What is the bandgap of CFe2Si2Y2? It has none, as it is a metal.

K2Pb3C3O9F2 is a wide-gap material with a bandgap of 4.32 eV.

For ThPt2B2C, the bandgap is zero.

The bandgap of benzene (C6H6) is 8.0 eV.

C2RhU2 is a metal (Eg = 0 eV).

Cr23C6 has no bandgap: it is a metal.